| Material | $E_g$ (eV) |
|---|---|
| LiCu3TiTe4 | 1.34 |
| RbCuTeS3 | 1.95 |
| Cu2S (chalcocite) | 1.2 |
| NdCuO2 | 3.14 |